Molybdenum nickel boride has no band gap: it is a metal. For nickel antimonide sulfide (NiSbS), the band gap is zero. Ca₂NiOsO₆ has a 0.33 eV band gap. Trinickel silicide has no band gap: it is a metal.